Some typical values of the gap are 0 eV for LuBi, 6.6 eV for Lu₂SiO₅, 5.6 eV for LaLuO₃, 3.64 eV for Lu0.5Dy0.5VO4, 0.3 eV for Eu(MgBi)₂, 0 eV for Mg, 0.75 eV for Mg2Ge0.4Si0.6, 2.4 eV for MgZn₃Te₄, 8.8 eV for MgSiO₃ and 1.6 eV for Mg₃P₂.